[experimental] Sc(Al2Fe)4 (I4/mmm, powder, 4 K): Approximate ordered Fe moment at 4 K (the moment itself, not a change) in Sc1.1Fe3.9Al8, where excess Sc replaces 2.5% of the Fe on the 8f site of ScFe4Al8 (Sc-on-Fe antisites; incommensurate double-cycloid order): value = 0.9 muB per Fe atom